The bandgap in LiZnPS4 amounts to 3.38 eV.

With a bandgap of around 2.41 eV, Li2PbGeS4 is a semiconductor.

It takes 1.7 eV to lift an electron across the bandgap of Sb2S3.

For GeS2, the bandgap is 3.4 eV.

The bandgap of Bi2Te1.5S1.5 (0.2 eV) is narrower than that of HgSb4S8 (1.68 eV).

How wide is the bandgap in Rb2AgPS4? It's 2.6 eV.

Rb2Hg6S7 (E_g = 1.55 eV) is a semiconductor.

Cu2CdGeS2.4Se1.6 is characterized by a bandgap of approximately 1.75 eV.

Li0.6Ag0.4GaS2 is a wide-gap material. Its bandgap is 3.4 eV.